Y2Ni7 (R-3m, 3-layer polytype, polycrystal): Curie temperature (weak itinerant ferromagnetic order, ascribed to the rhombohedral phase) with 30% of the Y replaced by La, Y1.4La0.6Ni7; unchanged within the 2 K uncertainty from 53 K in Y2Ni7 by measurement -> value 54 K
CrTe2 (P-3m1): Curie temperature of ferromagnetic order in bulk 1T-CrTe2, the thick limit for thin sheets by measurement -> value 310 K
Ni2Mo3O8 (P63mc, powder): Antiferromagnetic Neel temperature of undoped Ni2Mo3O8, the reference for Mg doping; with half of the Ni (not Mo) replaced by Mg, the susceptibility shows no ordering transition down to 2 K by measurement -> value 6 K
Ba2MnWO6 (Fm-3m, powder): Néel temperature (antiferromagnetic order of MnO type) with N replacing 1.58 of the 6 O atoms per formula unit, lowered from 8.8 K in undoped Ba2MnWO6 by measurement -> value 3.8 K
Cr3Se4 (C2/m): Néel temperature (approximate) below which Cr3Se4 orders antiferromagnetically, with propagation vector (1/2, 0, 1/2) in the I2/m cell: ferromagnetic Cr sheets parallel to (101) alternate in sign, with the spins lying in the (101) plane by measurement -> value 80 K
Eu(SiIr)2 (I4/mmm, (001) face): Onset temperature of in-plane ferromagnetic order in the first buried Eu layer (fourth atomic layer) under the Si-terminated (001) cleavage face of a bulk EuIr2Si2 crystal, whose interior does not order magnetically by measurement -> value 48 K
Ta2FeO6 (P42/mnm): Curie-Weiss temperature of FeTa2O6, a measure of the net exchange energy between Fe spins (negative means antiparallel spins are favoured over parallel) by measurement -> value -8.3 K
MnCo2Si (Fm-3m, polycrystal): Ferromagnetic Curie temperature of MnCo0.2Fe1.8Si, with Fe in place of 90% of the Co (it falls with more Fe, to 220 K in MnFe2Si) by measurement -> value 368 K
Co3(SnS)2 (R-3m, powder): Ferromagnetic Curie temperature of unsubstituted Co3Sn2S2 powder, the x = 0 reference of the Co3Sn2S2-xSex series by measurement -> value 176 K
Cr2CoO4 (Fd-3m, nanostructure): Ferrimagnetic Curie temperature of CoCr2O4 nanoparticles with 10% of the Co replaced by Cu, up from 97.7 K in the undoped sample of the same series by measurement -> value 101.1 K
GdCo5 (P6/mmm): Curie temperature (ferrimagnetic order) of GdCo3.75Ni1.25, with 25% of the Co replaced by Ni, down from 1000 K in GdCo5 by measurement -> value 730 K
Cu10Sn3 (P63/m, polycrystal): Lowest annealing temperature at which hexagonal zeta-(Cu,Ni)10Sn3, with about 4 at.% Ni (of all atoms) replacing Cu, was seen to form in 18 h. Ni stabilises the phase to lower temperature: Ni-free Cu10Sn3 is stable only down to about 855 K. This is an upper bound on the doped phase's lower stability limit, not a transition temperature by measurement -> value 523 K
CoBr2 (P-3m1): Néel temperature of bulk CoBr2, from the specific-heat anomaly in a 1 T in-plane field; the order is antiferromagnetic, with ferromagnetic Co planes alternating in sign along c by measurement -> value 18.4 K
EuGa4 (I4/mmm): Néel temperature (antiferromagnetic order of Eu) with 33% of the Ga in EuGa4 replaced by Al by measurement -> value 15.4 K
LaCrGe3 (P63/mmc, powder): Curie temperature of the ferromagnetic order of the Cr sublattice (moments parallel, along c), in a powder studied by neutron diffraction by measurement -> value 78 K
CuGeO3 (Pmma): Neel temperature (long-range antiferromagnetic order on the undimerized lattice) of CuGeO3 with 8.2% of the Cu replaced by Mg by measurement -> value 1.9 K
La2CoMnO6 (P21/c, film, 15 nm): Ferromagnetic Curie temperature of a 15 nm thick Co-deficient (La2Co0.8Mn1.2O6) film on SrTiO3(001), about the same as the 223 K of a 66 nm film by measurement -> value 225 K
Fe (Im-3m): Ferromagnetic Curie temperature of bcc Fe with 6 at.% of the Fe replaced by Ru (pure Fe: 1043 K) by measurement -> value 908 K
MnGaPt (P63/mmc, powder): Transition temperature on cooling from the collinear ferromagnet to a canted state (ferromagnetic along c, with an in-plane component alternating in sign from one Mn plane to the next) by measurement -> value 175 K
EuO (Fm-3m): Ferromagnetic Curie temperature of Eu1-xBaxO with x = 0.228 of the Eu replaced by Ba (pure EuO: 69 K) by measurement -> value 49.3 K
VSe2 (P-3m1, nanostructure): Annealing temperature at which multilayer VSe2 transforms from the octahedral (1T) to the trigonal prismatic (2H) phase, which the authors find the more stable phase in thin samples (not an equilibrium transition temperature; the bulk crystal is 1T) by measurement -> value 650 K
Mn3Ge (Pm-3m, film, 10 nm): Néel temperature (±10 K) of antiferromagnetic order in an epitaxial cubic L1₂ Mn3Ge film, from a change of slope in resistance; the films show no net moment and give exchange bias, while the 120° triangular spin arrangement is inferred from calculation, not measured by measurement -> value 490 K
Nb3CrS6 (P6322): Chiral helimagnetic ordering temperature of nearly stoichiometric CrxNb3S6 with 0.8% of the Cr missing (x = 0.992), the reference point for crystals with more Cr vacancies by measurement -> value 133 K
CuSiO3 (Pmma): Drop in the spin-Peierls transition temperature of CuSi1-xGexO3 on going from x = 1 (CuGeO3) to x = 0.9981 (0.19% Si on the Ge site); positive means the Si-containing crystal dimerises at a lower temperature by measurement -> value 1 K
CuInSe2 (I-42d): Cu/In order-disorder temperature: chalcopyrite cation order below it, cation-disordered sphalerite above it by measurement -> value 1083 K
CdTe (F-43m): Temperature at which the band gap is zero in Cd0.155Hg0.845Te (84.5% of the Cd replaced by Hg): the bands are inverted (semimetal) below it, and a positive gap opens above it by measurement -> value 77 K
CrCuSe2 (R3m): Curie-Weiss temperature of CuCrSe2 with no S, the Se end of the CuCr(S,Se)2 series (positive means net ferromagnetic exchange); it falls steadily with S content to -122 K in CuCrS2 by measurement -> value 15 K
EuO (Fm-3m): Ferromagnetic Curie temperature of Eu1-xBaxO with x = 0.048 of the Eu replaced by Ba (pure EuO: 69 K) by measurement -> value 61.3 K
Sr2Mn3(AsO)2 (I4/mmm, powder): Approximate Néel temperature (G-type antiferromagnetic order) of the Mn in the Mn-pnictogen layers with all As replaced by Sb (Sr2Mn3Sb2O2), down from about 340 K in Sr2Mn3As2O2 by measurement -> value 300 K
CrTe (P63/mmc, nanostructure, 100 nm): Ferromagnetic Curie temperature of a single (0001) CrTe crystal 100 nm thick, from the anomalous Hall effect; a 20 micrometre bulk crystal gave 330 K by measurement -> value 340 K
Sb2Te (P-3m1, polycrystal): Ferromagnetic Curie temperature of Sb1.93Mn0.07Te (Mn replacing 3.5% of the Sb in Sb2Te) by measurement -> value 3 K
Al(FeB)2 (Cmmm): Antiferromagnetic Neel temperature, above the ferromagnetic transitions, with Mn on 31% of the Fe sites by measurement -> value 300 K